Manganese pyrovanadate (Mn₂V₂O₇) is a semiconductor with a band gap of 1.75 eV.

Trivanadium silicide (V₃Si) is a metal, with no band gap.

Pb₅(VO₄)₃Cl has a 2.99 eV band gap.

Take the band gap of thulium vanadate (TmVO₄) to be about 3.7 eV.

Dysprosium orthovanadate exhibits a band gap of 3.72 eV.

V₃Ge₂ is metallic, so its band gap is 0 eV.

E_g(Lu0.5Er0.5VO4) = 3.68 eV.

VTa₃S₆ is a metal (E_g = 0 eV).

For sodium tetrathiovanadate, E_g = 2.1 eV.

The conduction band of lanthanum vanadate (LaVO₄) lies 3.5 eV above its valence band.